| Material | Bandgap (eV) |
|---|---|
| BiLi | 0 |
| CuBi(WO₄)₂ | 1.8 |
| Bi0.5Y0.5VO4 | 2.7 |
| Bi₃In₅ | 0 |
| Cs₃Bi | 0.5 |
| BiCoO₃ | 1.7 |